## AgReO4 (I41/a)
Experimental results
melting point: 728 K

## AlP (F-43m)
Experimental results
melting point: 2820 K